Sr2TaInO6
Gap: 3.84 eV

Sr2ZnGe2OS6
Gap: 3.3 eV

Sr3BiN
Gap: 0.89 eV

SrSnO3
Gap: 4.16 eV